By experiment, one obtains for SnS0.4Se1.6 (P-3m1, CdI2-type layered) a unit cell of a = 3.8 Å.

By experiment, one obtains for TaCoTe2 (P21/c, powder, 298 K) a unit cell of a = 8.152 Å, b = 6.265 Å, c = 7.795 Å.

Measurements on C7H7N3OS (P-1, 100 K) yield a unit cell of 10.38 Å³ per atom.

By experiment, one obtains for Ba2CoAg2(SeO)2 (I4/mmm, powder, 298 K) a unit cell of a = 4.223 Å, c = 20.036 Å.

By experiment, one obtains for YTaO4 (C2/c, powder) a unit cell of b = 10.922 Å.

By experiment, one obtains for CeNi5Sn (P63/mmc) a unit cell of c = 19.703 Å.

Measurements on Ba3Y3EuO9 (R3, powder) yield a unit cell of a = 6.121 Å, c = 25.28 Å.

By experiment, one obtains for CaAl2O4 (Pnma, powder) a unit cell of a = 8.92 Å, b = 2.871 Å, c = 10.316 Å.

Measurements on ZnAs2 (P21/c) yield a unit cell of 23.29 Å³ per atom.

Measurements on C13H18Cl2FeN4O (P1, 110 K) yield a unit cell of 10.32 Å³ per atom.

Measurements on Co0.95Ni0.05Sb3 (Im-3) yield a unit cell of a = 9.039 Å.

By experiment, one obtains for Ti0.9709Y0.0291O2 (I41/amd, nanostructure) a unit cell of a = 3.796 Å, c = 9.598 Å.

Measurements on InAg(WO4)2 (P2/c) yield a unit cell of a = 10.44 Å, b = 5.87 Å, c = 5.07 Å.

Measurements on Pr2Fe2O3Se2 (I4/mmm) yield a unit cell of a = 4.045 Å.

Measurements on RbDy2CuS4 (Cmcm, 293 K) yield a unit cell of c = 13.764 Å.

By experiment, one obtains for NdBRh3 (Pm-3m, polycrystal) a unit cell of a = 4.214 Å.

By experiment, one obtains for Nb3Rh (Pm-3n) a unit cell of a = 5.115 Å, 16.73 Å³ per atom.

By experiment, one obtains for CeNiIn (P-62m) a unit cell of a = 7.534 Å, c = 3.975 Å.

Measurements on CoH6C4O6 (P21/c, 293 K) yield a unit cell of 10.03 Å³ per atom.

By experiment, one obtains for EuAuIn (Pnma) a unit cell of a = 7.552 Å, b = 4.722 Å, c = 8.423 Å.

By experiment, one obtains for LiCaNiF6 (P-31c, powder) a unit cell of a = 5.06 Å, c = 9.745 Å.

Measurements on LaBN2 (P-1) yield a unit cell of a = 6.613 Å, b = 6.87 Å, c = 7.798 Å.

Measurements on Bi0.98La0.02FeO3 (R3c) yield a unit cell of a = 5.579 Å, c = 13.859 Å.

Measurements on Cs3Cr2Cl9 (P63/mmc, 296 K) yield a unit cell of a = 7.228 Å, c = 17.935 Å.

By experiment, one obtains for C7H4Cl2O (P21, 120 K) a unit cell of a = 3.809 Å, b = 14.889 Å, c = 6.201 Å.

By experiment, one obtains for C10H9NO2 (P-1, 296 K) a unit cell of 9.76 Å³ per atom.

Measurements on GaS (P63/mmc) yield a unit cell of a = 3.585 Å, c = 15.5 Å, 21.57 Å³ per atom.

Measurements on CuFe1.2Co0.8Ge2 (Pmma, 295 K) yield a unit cell of a = 4.99 Å, b = 3.937 Å, c = 6.726 Å.

Measurements on ErPdBi (F-43m, powder, 300 K) yield a unit cell of a = 6.595 Å.

By experiment, one obtains for C14H12O8S4 (P-1, 100 K) a unit cell of a = 6.867 Å, b = 7.878 Å, c = 8.434 Å.

Measurements on As2Os (Pnnm) yield a unit cell of a = 5.412 Å, b = 6.19 Å, c = 3.013 Å.

Measurements on NaErS2 (R-3m, powder, delafossite (alpha-NaFeO2 type), hexagonal setting, 300 K) yield a unit cell of a = 3.933 Å, c = 19.838 Å.